| Crystal | Eg (eV) |
|---|---|
| Zn0.51Mn0.49Ga2Se4 | 2.38 |
| InGaZn9O12 | 3.02 |